In the laboratory, LuPO4 (I41/amd) shows a Eu2+ absorption energy of 2.94 eV. In the laboratory, Li2O4SiSr (P3121) shows a Eu2+ absorption energy of 2.43 eV.